Measured properties

LaRuSi3 (I4mm, at a low temperature, by relaxation calorimetry, on a polycrystal) by measurement -> Sommerfeld coefficient 6.5 mJ/(mol K²)
IrGe (Pnma, below 6 K, from the heat capacity, on a polycrystal) by measurement -> Sommerfeld coefficient 3.53 mJ/(mol K²)
CeIrIn5 (P4/mmm, from the specific heat) by measurement -> Sommerfeld coefficient 720 mJ/(mol K²)
Bi2Pd (I4/mmm, at a low temperature, by relaxation calorimetry, on a single crystal) by measurement -> Sommerfeld coefficient 7.37 mJ/(mol K²)
K(NiS)2 (I4/mmm, from 1.8 to 20 K, from the heat capacity, on a polycrystal) by measurement -> Sommerfeld coefficient 68 mJ/(mol K²)
RuB2 (Pmmn, from 0.085 to 3 K, from the heat capacity, on a polycrystal) by measurement -> Sommerfeld coefficient 1.65 mJ/(mol K²)
CeHRuSi (P4/nmm, from the specific heat) by measurement -> Sommerfeld coefficient 26 mJ/(mol K²)
CeB2Rh2C (I4/mmm, from the heat capacity) by measurement -> Sommerfeld coefficient 75 mJ/(mol K²)
Ti4MnBi2 (I4/mcm, above the magnetic order at 1.9 K, from 10 to 18 K, from the heat capacity, on a single crystal) by measurement -> Sommerfeld coefficient 57 mJ/(mol K²)
WP2 (Cmc21, at low temperatures, by heat capacity, on single crystals) by measurement -> Sommerfeld coefficient 1.5 mJ/(mol K²)
Sn(Mo3S4)2 (R-3, from the heat capacity, on a single crystal) by measurement -> Sommerfeld coefficient 96 mJ/(mol K²)
NbSe2 (P63/mmc, from 0.6 to 10 K, by relaxation calorimetry, on a single crystal) by measurement -> Sommerfeld coefficient 19.09 mJ/(mol K²)
La2Ni2In (P4/mbm, from 1 to 4 K, from the heat capacity, on single crystals) by measurement -> Sommerfeld coefficient 13.01 mJ/(mol K²)
UPb3 (Pm-3m) by measurement -> Sommerfeld coefficient 110 mJ/(mol K²)
W (Im-3m, from 0.35 to 25 K, from the heat capacity) by measurement -> Sommerfeld coefficient 1.01 mJ/(mol K²)
ZrNi2Ga (Fm-3m, below 4 K, from the heat capacity, on a polycrystal) by measurement -> Sommerfeld coefficient 17.3 mJ/(mol K²)
NaAg2 (Fd-3m, corrected for about 5 wt% of silver impurity, from the low-temperature heat capacity, on a polycrystal) by measurement -> Sommerfeld coefficient 2.7 mJ/(mol K²)
LuB2Ru3 (P6/mmm, from the normal state's specific heat, on a polycrystal) by measurement -> Sommerfeld coefficient 15.2 mJ/(mol K²)
Co (P63/mmc, from the low-temperature heat capacity) by measurement -> Sommerfeld coefficient 4.38 mJ/(mol K²)
CeIrSi3 (I4mm) by measurement -> Sommerfeld coefficient 120 mJ/(mol K²)
CeFeGe3 (I4mm) by measurement -> Sommerfeld coefficient 150 mJ/(mol K²)
RbOs2O6 (Fd-3m, below 10 K, by heat-relaxation calorimetry, on 21 small single crystals) by measurement -> Sommerfeld coefficient 44.73 mJ/(mol K²)
Ti3Ir (Pm-3n, from the heat capacity, on a polycrystal) by measurement -> Sommerfeld coefficient 22.5 mJ/(mol K²)
Cr2B (Fddd, from 2 to 10 K, from the heat capacity, on a polycrystal) by measurement -> Sommerfeld coefficient 11.11 mJ/(mol K²)
YCu2Bi2Se2O4 (I4/mmm, give or take 0.8, in a sample slightly short of selenium, at a low temperature, from the heat capacity, on a polycrystal) by measurement -> Sommerfeld coefficient 3.6 mJ/(mol K²)
YbFe2Al10 (Cmcm, roughly, at a low temperature, from the heat capacity, on a single crystal) by measurement -> Sommerfeld coefficient 35 mJ/(mol K²)
UIn3 (Pm-3m) by measurement -> Sommerfeld coefficient 50 mJ/(mol K²)